Experimental results

Pb2VO(PO4)2 (P21/c, monoclinic layered vanadophosphate, for V, 1.5 K) was studied experimentally, and its ordered moment equals 0.68 μB.

As measured, USiPt (Imma, for U, 1.5 K) is found to have an ordered moment of 1.3 μB.